By experiment, one obtains for Ca4YB3O10 (Cm, along b, 298 to 773 K) a linear thermal expansion coefficient of 3.88 10⁻⁶/K.